Table 7. Band gap of some solids
Material	$E_g$ (eV)
Sr2PbO4	1.75
SrIn2O4	3.6